Some typical values of the forbidden gap are 1.54 eV for Cu2.06Zn1.02Ge0.57Si0.41Se4, 0.58 eV for Ge₈Sb₂Te₁₁, 2.57 eV for PbGeS₃ and 1.7 eV for Tl₂GeSe₃.